As measured, LaPt3Si (P4mm, polycrystal, 295 K) is found to have a resistivity of 57 μΩ cm.
Mn3Si (Fm-3m, 300 K) was studied experimentally, and its resistivity equals 160 μΩ cm.
ThGa4Co (Cmcm, along a, 300 K) was studied experimentally, and its resistivity equals 17 μΩ cm.
As measured, EuCu5 (P6/mmm, along c, 295 K) is found to have a resistivity of 10 μΩ cm.
As measured, ThAsSe (P4/nmm, in the basal plane, 300 K) is found to have a resistivity of 200 μΩ cm.
La0.48Lu0.52As (Fm-3m, 300 K) was studied experimentally, and its resistivity equals 303 μΩ cm.
Ni2.40Ge1.01Te2 (P63/mmc, in the basal plane, 300 K) was studied experimentally, and its resistivity equals 95 μΩ cm.
Hf2InC (P63/mmc, polycrystal, 295 K) was studied experimentally, and its resistivity equals 20 μΩ cm.
Yb3In3Ge2Au (P-62m, along c, 300 K) was studied experimentally, and its resistivity equals 40 μΩ cm.
As measured, Na1.01Al0.98Si0.99Ga0.014 (P4/nmm, in the basal plane, 300 K) is found to have a resistivity of 1660 μΩ cm.
As measured, FeCo2Se4 (C2/m, polycrystal, 300 K) is found to have a resistivity of 300 μΩ cm.
Fe2P (P-62m, 295 K) was studied experimentally, and its resistivity equals 224 μΩ cm.
Ti0.03Zr0.97B2 (P6/mmm, 99.6% dense, 298 K) was studied experimentally, and its resistivity equals 7.7 μΩ cm.